The band gap is 2.08 eV in Cs₂Ga₂Se₅, against 1.43 eV in Cs₂SnI₃Br₃. Another example is CsPbBr2.1Cl0.9, with a band gap of 2.47 eV. Consider Cs2SnCl5.77Br0.23, which has a band gap of approximately 4.63 eV. Cuprous chromite is a wide-gap material. Its band gap is around 3.2 eV. For Rb₂Cr₃As₃, the band gap is zero. The band gap of CrPS₄ (C2) is about 2.0 eV. Going from La₂CrO₆ to chromium(III) oxychloride (CrOCl), the band gap rises from 2.39 eV to 2.8 eV. CrFeO₃ has a band gap of 1.67 eV.